CdSb is a narrow-gap material. Its bandgap is approximately 0.45 eV.

CdSnP2 exhibits a bandgap of approximately 1.17 eV.

For Ca2Pb, Eg = 0.46 eV.

Ca3SiO exhibits a bandgap of 0.87 eV.